Ba2Cd(BO2)6
Band gap: 4.59 eV

yttrium aluminium borate (YAl3(BO3)4)
Band gap: 7.5 eV

ruthenium diboride
Band gap: 0 eV

BaAl2B2O7
Band gap: 6.19 eV